Laboratory data

| composition | Ce3+ emission energy [eV], lab-measured |
|---|---|
| LaF3 (P-3c1, from the absorption and Stokes shift) | 4.3 |